Reported measurements

[measured] CoSi (P213): Fraction x of Co replaced by Fe above which FexCo1-xSi orders magnetically (long-period helical order, found for 0.2 < x < 0.95); pure CoSi is diamagnetic: value = 0.2 Fe fraction of metal sites